Laboratory data

Ga2O3 (C2/m, 10 K): Peak photon energy of the sub-gap blue luminescence from electrons bound at a donor-like defect that the authors identify as likely the oxygen vacancy (site not resolved); the band strengthens after a reducing hydrogen plasma. An emission energy, not a change of the band gap by measurement -> value 3.05 eV
AlAs (F-43m, film): Shear deformation potential E2 of the X conduction-band minima of AlAs (magnitude): the splitting between two X valleys per unit difference of the normal strains along their cubic axes, the valley along the more compressed axis lying lower. It is the same constant that splits the in-plane and out-of-plane valleys under (001) biaxial strain by measurement -> value 5.8 eV
GaAs (F-43m): Ionisation energy of the first acceptor level attributed to dilute Cu on a Ga site in GaAs, measured up from the valence-band maximum (positive = above) by measurement -> value 0.145 eV
ZnCu2SnSe4 (I-42m, film, 295 K): Photon energy of the second interband feature above the gap in the dielectric function (fitted oscillator energy), with all Sn replaced by Ge (x = 1), at room temperature by measurement -> value 4 eV
Li2S (Fm-3m, polycrystal): Migration enthalpy (hopping barrier) of the Li vacancy in Li2S, averaged over samples whose vacancies were set by 0.10, 0.33 and 0.49 mol% LiCl (±0.01 eV) by measurement -> value 0.73 eV
GaN (F-43m, film, 13 K): Photon energy of the high-energy half-intensity edge of the luminescence (the Fermi level in the filled conduction band) of cubic GaN doped with Ge to its limit, 3.3e20 free electrons per cm3, at 13 K; band filling lifts it above the undoped gap of 3.293 eV by measurement -> value 3.85 eV
YVO4 (I41/amd, 295 K): Optical absorption edge of YVO4 just after the zircon (I41/amd) to scheelite (I41/a) transition near 7.5 GPa, down from 3.87 eV in the zircon type by measurement -> value 2.77 eV
ZnTe (F-43m): Band gap of the cinnabar (P3121) phase that zinc-blende ZnTe turns into above about 9 GPa: roughly 1.2 eV, under pressure. This is the phase's own gap, not a shift from zinc blende by measurement -> value 1.2 eV
RbI (Fm-3m): Formation enthalpy of one Schottky pair (a separated Rb vacancy plus an I vacancy) in RbI; positive means it costs energy by measurement -> value 2.1 eV
SnO2 (Pa-3, film): Optical band gap of the columbite (alpha-PbO2-type, Pbcn) polymorph of SnO2 at ambient pressure. This is the absolute value for Pbcn, not a difference from the Pa-3 phase by measurement -> value 3.74 eV
GaN (P63mc, 4 K): Photon energy of the lower of two Pt-related photoluminescence lines (Pt2, near infrared) inside the band gap of Pt-doped wurtzite GaN at 4 K (an in-gap emission, not the band gap; assigned to one Pt atom by radiotracer decay) by measurement -> value 1.273 eV
GaN (P63mc, wurtzite, 4.2 K): valence-band deformation potential C3 = D3 by measurement -> value 4.9 eV
CaF2 (Fm-3m): Photon energy of the luminescence of Bi2+ dopant ions in CaF2 (emission from the ion's excited state to its ground state; an absolute energy, not a shift or the host's band gap) by measurement -> value 2.25 eV
ZnSe (F-43m): Band-gap bowing parameter b of Zn1-xMgxSe, in Eg(x) = Eg(ZnSe) + 1.37x - b x(1-x) eV with x the fraction of Zn replaced by Mg; positive b means the gap lies below the straight line between ZnSe and MgSe by measurement -> value 0.47 eV
AlGaAs2 (F-43m): Optical (vertical) ionisation energy of the Se DX centre to the conduction band in Se-doped AlxGa1-xAs (positive; far larger than the thermal level depth; tabulated for the alloy with no Al fraction stated) by measurement -> value 0.85 eV
SnO (P4/nmm, powder): Optical band gap of the metastable red orthorhombic polymorph of SnO, as opposed to blue-black P4/nmm SnO. This is the absolute gap of the red form, not a shift. The powder was refined in Cmc21, a subgroup of Cmce, not in Cmce itself by measurement -> value 1.75 eV